Experimental results

| formula | unit cell, experimental |
|---|---|
| Fe3C (P6322) | c = 4.354 Å |
| Cu2FeSiS4 (Pmn21, polycrystal) | a = 7.421 Å, b = 6.417 Å, c = 6.141 Å |
| NaB6S4Br6O8 (P21/c, 160 K) | 19.98 Å³ per atom |
| K2MnV4O12 (P21/c, 293 K) | 16.13 Å³ per atom |